The valence and conduction bands of Ag2SO3 are separated by 3.31 eV. Ag2MoO4 exhibits a band gap of 3.38 eV. What is the band gap of AgLaSiS4 (P21/c)? It is 3.33 eV. For CsAgCdS2, the band gap is around 2.42 eV. KAg3Se2 has a 1.0 eV band gap. AgIO3 is a wide-gap material whose band gap is 3.4 eV.